Band gap
- MgSrSnSe₄: 1.8 eV
- K₂Cu₂Sn₂Se₆: 1.04 eV
- MgGa₂Se₄ (I-4): 2.96 eV
- NaSbSe₂: 1.3 eV
- Ga₂Se₃ (sphalerite): 1.98 eV
- Cd0.45Mg0.55Se: 2.82 eV
- Cd0.56Mg0.44Se: 2.7 eV
- Na0.2K0.8AsSe2: 2.07 eV
- KZrCuSe₃: 0.9 eV
- Ba₄Ga₄SnSe₁₂: 2.16 eV